{"formula": "TaC (Fm-3m, film): Average cubic (rock-salt) lattice parameter of a polycrystalline TaC/HfC film deposited as a superlattice of equally thick layers with a nominal bilayer period of 2 nm. It lies between the 0.449 nm of a TaC film and the 0.468 nm of an HfC film grown the same way. At this period XRD showed no satellites and TEM no separate layers, so the film is more like a solid solution; periods of 6 and 10 nm stayed layered", "source": "measured", "value [nm]": 0.457}
{"formula": "CaF2 (Fm-3m): Wavelength of the optical absorption peak or shoulder that the H centre (a neutral fluorine interstitial) adds inside the band gap; a transition of the defect, not the host gap", "source": "measured", "value [nm]": 310}
{"formula": "Zn2GeO4 (R-3, nanostructure, 4 K): Peak wavelength at 4 K of the broad UV photoluminescence band (above-gap excitation, 250-260 nm) that the authors assign, with the help of DFT, to electrons in oxygen-vacancy donor levels recombining with valence-band holes; an optical transition, not a formation energy, and the O site is not resolved", "source": "measured", "value [nm]": 360}
{"formula": "NbRu (P4/mmm, 1148 K): Lattice constant c of the tetragonal (beta') phase of NbRu at 875 °C, just below its transition from the CsCl-type phase (one-formula-unit cell)", "source": "measured", "value [nm]": 0.3307}
{"formula": "ZrCu (Pm-3m): Lattice constant b (unique axis) at room temperature of the monoclinic P21/m (B19') martensite (4-atom cell) formed from CsCl-type CuZr (a = 0.3262 nm)", "source": "measured", "value [nm]": 0.41484}
{"formula": "Al2O3 (R-3c, powder): Wavelength of the longer-wavelength maximum of the two-peaked visible absorption band assigned to Mn3+ in Mn-doped corundum (a transition of the dopant, not the band edge; at most 0.05% Mn in the growth medium)", "source": "measured", "value [nm]": 527}
{"formula": "Fe3Ge (Fm-3m, powder): Room-temperature bcc-subcell parameter (half the cubic D03 cell edge) once all Ge in ordered Fe3Ge is replaced by Si (Fe3Si); it falls linearly with Si content from 0.2882 nm in Fe3Ge, measured in steps of 20% of the Ge", "source": "measured", "value [nm]": 0.2826}
{"formula": "LiYbF4 (I41/a): Wavelength of a main Yb3+ 4f-4f (2F5/2 to 2F7/2) emission peak for light polarised along c (pi) in LiYb(1-x)Lu(x)F4 with x = 0.961 (3.9% Yb in LiLuF4); a peak position, not a shift from LiYbF4; the peak splits in two on cooling from 293 to 63 K", "source": "measured", "value [nm]": 995}
{"formula": "TiPd (Pm-3m, polycrystal, 873 K): Lattice constant a of the cubic CsCl-type (B2) parent phase of TiPd at 873 K, just after the reverse transformation from the orthorhombic B19 (Pmma) martensite on heating", "source": "measured", "value [nm]": 0.318}
{"formula": "CaO (Fm-3m): Wavelength of the broad photostimulation peak assigned to optical ionisation of the extra electron held in the shallow trap at substitutional hydrogen on an O site (H2- centre, an H- ion plus one electron) in CaO, at liquid-helium temperature", "source": "measured", "value [nm]": 1300}
{"formula": "CeRhIn5 (P4/mmm, film, 120 nm): Out-of-plane lattice constant c of a 120 nm (001) CeRhIn5 film on MgF2(001), essentially unchanged from 0.7542 nm in single crystals. The substrate is nominally compressive in the plane (a = 0.4625 nm against 0.4656 nm for bulk CeRhIn5); how much of that misfit the film retains is not stated", "source": "measured", "value [nm]": 0.7541}
{"formula": "BaBrF (P4/nmm): Peak wavelength of the optical absorption band, inside the band gap, of the F(F-) centre (a fluorine vacancy holding one electron, neutral) in BaFBr, for light polarised parallel to c (the peak is at 470 nm for light polarised perpendicular to c)", "source": "measured", "value [nm]": 520}
{"formula": "KBe2BO3F2 (R-3c): Ultraviolet transmission cutoff wavelength of the R32 polymorph of KBe2BO3F2, equivalent to an optical gap of 8.4 eV (the R32 phase's own value, not a change from R-3c)", "source": "measured", "value [nm]": 147}
{"formula": "WS2 (P63/mmc, film, 1 layer): Red shift of the exciton photoluminescence wavelength of monolayer WS2 with about 0.3% of W replaced by Nb, doped (637.5 nm) minus undoped (626.9 nm); positive means longer wavelength and a smaller optical gap", "source": "measured", "value [nm]": 10.6}
{"formula": "GdNbO4 (C2/c, nanostructure): Wavelength of the strong red emission line (5D0 to 7F2) that appears when Eu3+ replaces Gd in GdNbO4-EuNbO4 solid solutions, brightest at 20% Eu; a transition between the dopant's own 4f levels, not the host's band gap", "source": "measured", "value [nm]": 611}
{"formula": "ZrCu (Pm-3m): Lattice constant c at room temperature of the monoclinic P21/m (B19') martensite (4-atom cell, unique axis b) formed from CsCl-type CuZr (a = 0.3262 nm)", "source": "measured", "value [nm]": 0.52495}
{"formula": "AgBr (Fm-3m): Peak wavelength of a sub-band-gap emission band of sulfide-doped AgBr at low temperature, assigned to triplet excitons, one of them bound to a complex of substitutional S2- and an interstitial silver ion", "source": "measured", "value [nm]": 596}
{"formula": "FeSn2 (I4/mcm, film, (001) face): Out-of-plane lattice constant c at which ultrathin FeSn2(001) films on InSb(001) level off as they grow to about 2.7 nm, 2% above the bulk value, having fallen from about 0.620 nm at the lowest coverage measured", "source": "measured", "value [nm]": 0.54}
{"formula": "SrTiO3 (Pm-3m, powder): Wavelength of the absorption edge of hydrogen-reduced SrTiO3 with 0.2% Ir3+ on the Ti site (not the Sr site), assigned to excitation from the filled in-gap Ir3+ level to the conduction band; red-shifted from about 580 nm before reduction", "source": "measured", "value [nm]": 750}
{"formula": "TiPd (Pm-3m, polycrystal, 823 K): Lattice constant b (the short axis) of the orthorhombic B19 (Pmma) martensite of TiPd at 823 K, just below its reverse transformation to the CsCl-type phase; this axis comes from the cube edge, which shrinks (cubic a = 0.318 nm at 873 K)", "source": "measured", "value [nm]": 0.285}
{"formula": "LiNbO3 (R3c, 295 K): Wavelength of the centre of the lower-energy of two broad absorption bands that Ru doping (0.003 to 0.015 wt% Ru) adds below the absorption edge of congruent LiNbO3, at room temperature (approximate)", "source": "measured", "value [nm]": 530}
{"formula": "MgTiO3 (R-3, powder): Peak wavelength of the 4A2 to 4T2 excitation band of the Cr3+ dopant (its lowest spin-allowed internal d-d absorption, not the band gap) in MgTiO3 with 0.001 Cr per formula unit", "source": "measured", "value [nm]": 700}
{"formula": "MnF2 (P42/mnm): Peak wavelength of the emission band above 40 K in MnF2 containing oxygen impurity (an absolute position, not a shift); the same in five samples of different oxygen content (amounts not stated in the abstract)", "source": "measured", "value [nm]": 605}
{"formula": "TaGaO4 (P2/c, powder): Wavelength of the Cr3+ d-d emission peak, below the host gap, in GaTaO4 with 0.04 Cr per formula unit (Cr mainly on the Ga site rather than the Ta site)", "source": "measured", "value [nm]": 836.89}